CaLa2S4 is a semiconductor. Its bandgap is 2.7 eV.

Mn3As2H26S8N10 is a semiconductor whose bandgap is about 2.46 eV.

For Bi2S3, E_g = 1.3 eV.

Sb2S3 is a semiconductor. Its bandgap is 1.7 eV.

The bandgap is 2.36 eV in Cu0.65Ga0.615Ge0.375S2, against 1.65 eV in Cu2MgSn3S8.

K2Zn3S4 is a wide-gap material whose bandgap is around 3.7 eV.

BaSnS2 is a semiconductor with a bandgap of 2.4 eV.

The bandgap of CuCo2S4 is 0 eV, as it is metallic.

Cu3BiS3 has a bandgap of around 1.2 eV.